Table 4. Gap of some solids
Material	Eg (eV)
Lu3NbO7	3.8
Os2Lu	0
Lu2SO2	4.48
Lu0.5Sc0.5FeO3	1.75